Take the band gap of Sr3Ti2O7 to be 3.2 eV.

SrLaCuS3 is a semiconductor. Its band gap is 1.86 eV.

The accepted value for the band gap of Sr2CaTeO6 is around 3.75 eV.

Sr2ZnGe2O7 and SrGa2S4 have band gaps of 4.31 and 4.4 eV, respectively.

The band gap in SrIBr amounts to 5.7 eV.

Na2SrSnS4's band gap is 3.12 eV.

What is the band gap of Sr2TiO4? It is approximately 3.52 eV.

What is the band gap of SrAlSi? It has none, as it is a metal.

SrBi2Nb2O9's band gap is 3.43 eV.